CdCr2Se4 has a wider bandgap (1.3 eV) than Tb4Ti(SeO)4 (0.33 eV).

Ba3Sn0.87Bi2.13Se8 possesses a bandgap of 0.79 eV.

The valence and conduction bands of Cu3PSe4 are separated by 1.35 eV.